The bandgap is 0 eV for Pt2Y3, 0 eV for CePtAl3, 1.88 eV for Cs2PtBr6 and 0 eV for La3Pt4.